Take the bandgap of Zn₂PN₃ to be 3.7 eV.

CeZn₃P₃'s bandgap is 0.37 eV.